GaTe0.6Se0.4 possesses an energy gap of about 1.78 eV. It takes approximately 2.2 eV to lift an electron across the energy gap of Li2CdSnSe4.